The conduction band of Ca₂CdP₂ lies 1.98 eV above its valence band.

Na₂CaV₄O₁₂ is a semiconductor with a forbidden gap of 2.92 eV.

Ca₂Sn's forbidden gap is approximately 0.9 eV.

CaIn₂S₄ is known to have a forbidden gap of approximately 1.98 eV.

Another example is Ca₂CuO₃, with a forbidden gap of 1.7 eV.

The forbidden gap of CaO is about 7.0 eV.